Table 8. Energy gap of some solids
Material	Eg (eV)
K2Pb3C3O9F2	4.32
KMo6S8	0
K4GeSe4	2.46
K	0
KZrCuS3	1.4
KZrCuSe3	0.9